dysprosium oxide chloride
Band gap: 5.72 eV

Bi0.6Dy0.4VO4
Band gap: 2.62 eV

Lu0.5Er0.5VO4
Band gap: 3.68 eV

ErAgGe
Band gap: 0 eV